Table 9. Band gap of some solids
Material	E_g (eV)
Ba3Ta2Se9	1.6
Ba3In2O5Cu2S1.5Se0.5	1.65
Li2BaSnS4	3.07
CsBe2BO3F2	8.23